| Material | Band gap (eV) |
|---|---|
| Na2GeSe3 | 2.6 |
| Na4MgSi2Se6 | 2.85 |